Reported measurements

IrSi (Pnma, polycrystal, load 0.1 N) was studied experimentally, and its Vickers hardness equals 9.7 GPa.

Mn2B (I4/mcm) was studied experimentally, and its Vickers hardness equals 18 GPa.

SiB2Mo5 (I4/mcm) was studied experimentally, and its Vickers hardness equals 18 GPa.

As measured, NdTaO4 (C2/c) is found to have a Vickers hardness of 6.3 GPa.

HfZrB4 (P6/mmm, 98% dense, load 1 N) was studied experimentally, and its Vickers hardness equals 18 GPa.

SrErCuS3 (Cmcm, polycrystal) was studied experimentally, and its Vickers hardness equals 3.2 GPa.

As measured, Gd(Tl3Te2)3 (I4/m, polycrystal, load 0.2 N) is found to have a Vickers hardness of 1.1 GPa.

HgS (P3221, load 0.098 N) was studied experimentally, and its Vickers hardness equals 0.8 GPa.